Band gap
- LiGaSiS₄: 4.11 eV
- PbGa₂GeS₆: 2.37 eV
- Ga0.4In1.6Se3: 2.04 eV
- In0.91Ga0.09As: 0.47 eV